Values from experiment

By experiment, one obtains for YGa1.94Al0.06 (P6/mmm, film) a unit cell of a = 4.2 Å, c = 4.08 Å.

Measurements on H9C3NClO (P212121, 150 K) yield a unit cell of a = 7.14 Å, b = 8.72 Å, c = 16.89 Å, 8.8 Å³ per atom.

By experiment, one obtains for Re0.15Rh0.85 (Fm-3m) a unit cell of a = 3.82 Å.

Measurements on ZnCd(SeCN)4 (I-4) yield a unit cell of c = 4.63 Å.

Measurements on K2SnCl6 (Fm-3m) yield a unit cell of a = 9.98 Å, 27.6 Å³ per atom.

By experiment, one obtains for Ba0.95Sr0.05MnO3 (P63mc) a unit cell of a = 5.69 Å, c = 4.82 Å.

By experiment, one obtains for Tb2Al3Si2 (C2/m) a unit cell of 19.0 Å³ per atom.

Measurements on Co (P63/mmc) yield a unit cell of a = 2.51 Å, c = 4.07 Å.

Measurements on Ni4Mo (I4/m) yield a unit cell of a = 5.72 Å, c = 3.56 Å.

Measurements on Cd0.8Mn0.2Se (P63mc, 295 K) yield a unit cell of a = 4.26 Å, c = 6.95 Å.

Measurements on Ce3TiSb5 (P63/mcm, 295 K) yield a unit cell of c = 6.23 Å.

Measurements on CaCO3 (R-3c, 297 K) yield a unit cell of a = 4.99 Å, c = 17.06 Å, 12.3 Å³ per atom.

Measurements on Ba2ScNbO6 (Pm-3m) yield a unit cell of a = 4.12 Å.

By experiment, one obtains for BaSrGa4 (P6/mmm, 293 K) a unit cell of a = 4.39 Å, c = 4.92 Å.

By experiment, one obtains for BaPdZn (P63/mmc) a unit cell of a = 4.5 Å.

Measurements on Zr0.108Hf0.892SiO4 (I41/amd) yield a unit cell of c = 5.96 Å.

Measurements on C8H7ClFNO (Cc, 293 K) yield a unit cell of 11.1 Å³ per atom.

By experiment, one obtains for InCo3SnS2 (R-3m, 298 K) a unit cell of a = 5.31 Å, c = 13.48 Å.

By experiment, one obtains for EuInCu5 (R-3m, 293 K) a unit cell of a = 5.09 Å, c = 30.56 Å, 16.3 Å³ per atom.

By experiment, one obtains for MnRuC2BrO13 (C2/m, 296 K) a unit cell of 19.2 Å³ per atom.

Measurements on K2U3I4O20 (P-1, 293 K) yield a unit cell of 16.3 Å³ per atom.

Measurements on Sb2MoO6 (P-1) yield a unit cell of 14.1 Å³ per atom.

Measurements on SrCo0.6Ni1.4As2 (I4/mmm) yield a unit cell of a = 4.09 Å, c = 10.72 Å.

Measurements on CaTiN2 (Pmmn, 293 K) yield a unit cell of c = 7.54 Å.

By experiment, one obtains for Li2Mn0.3Fe0.7SiO4 (Pmn21) a unit cell of a = 6.21 Å, b = 5.38 Å, c = 4.97 Å.

Measurements on Cs2LiNbS4 (P-1) yield a unit cell of 30.4 Å³ per atom.

Measurements on LaFeO3 (Pnma, powder, orthorhombic perovskite, Pbnm setting, 300 K) yield a unit cell of a = 5.55 Å, b = 5.57 Å, c = 7.85 Å.

Measurements on MnCO3 (R-3c) yield a unit cell of a = 4.77 Å, c = 15.64 Å, 10.3 Å³ per atom.

By experiment, one obtains for ZnFe8Ni3O16 (Fd-3m) a unit cell of a = 8.4 Å.

By experiment, one obtains for Na2PdC2 (P-3m1, powder) a unit cell of c = 5.27 Å.

By experiment, one obtains for Cr1.72Mn0.28GaC (P63/mmc) a unit cell of a = 2.89 Å, c = 12.61 Å.

By experiment, one obtains for Th2NiB10 (Pbam) a unit cell of a = 5.65 Å, b = 11.2 Å, c = 4.17 Å.